Zirconium silicon sulfide (ZrSiS) is a metal, with no energy gap. NbReSi has an energy gap of 0 eV. It is a metal.